Table 9. Band gap of some solids
Material	Eg (eV)
Bi1.1Sb0.9Te2S	0.36
ZnSc2Se4	1.35
CuScO2	3.5
ScNiSb	0.38
SrScCuS3	2.24
ScNbO4	4.8